Bandgap
- Tl2InGaTe4: 0.88 eV
- thallium indium disulfide: 2.2 eV
- Tl2Ge2Se5: 2.0 eV
- thallium pentasulfide: 1.5 eV
- Tl2SnSe3: 1.3 eV
- Tl2SiSe3: 2.1 eV
- AgTlTe2: 0.6 eV
- Tl4GeS4: 2.1 eV
- TlFeSe2: 0.68 eV
- TlBiP2S6: 1.81 eV